Values from experiment

| composition | value [% of Fe sites], measured |
|---|---|
| SrFeO3 (Pm-3m, powder): Approximate solubility limit of V on the Fe site of SrFeO3-δ made in air: SrFe0.9V0.1O3-δ is a single-phase cubic perovskite, while 15% and 20% V give Sr3(VO4)2 as a second phase | 10 |